[lab-measured] ZrF4 (C2/c, 298.15 K): standard entropy = 104.6 J/(mol K)
[lab-measured] ZrB2 (P6/mmm, 298.15 K): standard entropy = 35.94 J/(mol K)
[lab-measured] TlCuSe (P4/nmm, 298 K): standard entropy = 149.9 J/(mol K)
[lab-measured] Na2Ti3O7 (P21/m, 298.15 K): standard entropy = 233.9 J/(mol K)
[lab-measured] Tl3AgTe2 (P21/c, 298 K): standard entropy = 355.3 J/(mol K)
[lab-measured] TiAl3 (I4/mmm, powder, 298.15 K): standard entropy = 92.4 J/(mol K)
[lab-measured] AgAsS2 (C2/c, 298.15 K): standard entropy = 150.5 J/(mol K)
[lab-measured] CaFeSi2O6 (C2/c, 298.15 K): standard entropy = 174.2 J/(mol K)
[lab-measured] CoCl2 (R-3m, 298.15 K): standard entropy = 109 J/(mol K)
[lab-measured] Pb (Fm-3m, 298.15 K): standard entropy = 64.8 J/(mol K)
[lab-measured] CaSO4 (Cmcm, 298.15 K): standard entropy = 106.5 J/(mol K)
[lab-measured] Cs2SO4 (Pnma, 298.15 K): standard entropy = 211.9 J/(mol K)
[lab-measured] TiO2 (P42/mnm, 298.15 K): standard entropy = 50.61 J/(mol K)
[lab-measured] UB2 (P6/mmm, 298.15 K): standard entropy = 55.11 J/(mol K)
[lab-measured] CuI (F-43m, 298.15 K): standard entropy = 96.6 J/(mol K)
[lab-measured] In0.5Sb0.5 (F-43m, 298 K): standard entropy = 43.55 J/(mol K)